## LiMnO4 (Cmcm)
Experimental results
unit cell: a = 5.51 Å, b = 8.4 Å, c = 6.36 Å, 12.3 Å³ per atom

## Cs2SiAs2 (Ibam)
Experimental results
unit cell: a = 7.57 Å, b = 14.43 Å, c = 6.42 Å, 35.1 Å³ per atom

## KCoF3 (Pm-3m)
Experimental results
unit cell: a = 4.07 Å, 13.5 Å³ per atom

## Er2V2O7 (Fd-3m)
Experimental results
unit cell: a = 9.99 Å

## NbNiGa (P63/mmc)
Experimental results
unit cell: c = 7.94 Å

## TlCu2S2 (I4/mmm)
Experimental results
unit cell: a = 3.78 Å, c = 13.38 Å, 19.1 Å³ per atom

## ZnCoP2O7 (P21/c, 294 K)
Experimental results
unit cell: 10.9 Å³ per atom

## Na4Mn2P2O7F6 (P2/c, 100 K)
Experimental results
unit cell: 12.1 Å³ per atom

## CoO (C2/m, monoclinic antiferromagnetic, 10 K)
Experimental results
unit cell: a = 5.18 Å, b = 3.02 Å, c = 3.02 Å

## LaCuSeO (P4/nmm)
Experimental results
unit cell: c = 8.8 Å

## C3H6O3N2 (P21/c, 300 K)
Experimental results
unit cell: 10.1 Å³ per atom

## Zr0.9Ce0.1SiO4 (I41/amd)
Experimental results
unit cell: a = 6.65 Å, c = 6.02 Å

## H4CN2O (P-421m, 123 K)
Experimental results
unit cell: a = 5.58 Å, c = 4.69 Å, 9.1 Å³ per atom

## Te3Cl2 (P21/c)
Experimental results
unit cell: 30.3 Å³ per atom

## Cs2ZnN12 (Pca21)
Experimental results
unit cell: a = 21.88 Å, b = 6.76 Å, c = 7.43 Å, 18.3 Å³ per atom

## LuAlB4 (Pbam)
Experimental results
unit cell: a = 5.91 Å, b = 11.44 Å, c = 3.48 Å, 9.8 Å³ per atom

## YbRh2Si2 (I4/mmm)
Experimental results
unit cell: a = 4.01 Å, c = 9.86 Å

## NaPF6 (Fm-3m)
Experimental results
unit cell: a = 7.61 Å

## UN2 (Fm-3m)
Experimental results
unit cell: a = 5.3 Å, 12.4 Å³ per atom

## Ta4S9Br8 (I4mm, 295 K)
Experimental results
unit cell: a = 12.77 Å, c = 6.97 Å, 27.0 Å³ per atom

## Ca2Ni7P4 (Pmn21)
Experimental results
unit cell: a = 3.7 Å, b = 9.21 Å, c = 10.38 Å, 13.6 Å³ per atom

## HoPd3S4 (Pm-3n, powder)
Experimental results
unit cell: a = 6.63 Å

## Cs4CuSb2Cl12 (C2/m, monoclinic layered vacancy-ordered perovskite)
Experimental results
unit cell: a = 13.08 Å, b = 7.35 Å, c = 13.07 Å

## C5H7O2N5S (P21/c, 173 K)
Experimental results
unit cell: 10.7 Å³ per atom

## USiAu (P-6m2)
Experimental results
unit cell: a = 4.2 Å, c = 3.97 Å, 20.2 Å³ per atom

## Pb0.67Cd0.33F2 (Fm-3m)
Experimental results
unit cell: a = 5.76 Å

## C10H17NO (P1, 298 K)
Experimental results
unit cell: 8.7 Å³ per atom

## CdNb2O6 (Pbcn, powder)
Experimental results
unit cell: a = 14.78 Å

## C7H7NO3S (P-1, 120 K)
Experimental results
unit cell: 10.1 Å³ per atom

## C7H9ClNO (P-1, 104 K)
Experimental results
unit cell: 9.7 Å³ per atom

## C4H3NO2 (C2221, 294 K)
Experimental results
unit cell: a = 4.26 Å, b = 17.63 Å, c = 10.48 Å, 9.8 Å³ per atom

## HgH6C3N2Cl2 (Fddd, 123 K)
Experimental results
unit cell: a = 7.46 Å, b = 10.81 Å, c = 31.72 Å, 11.4 Å³ per atom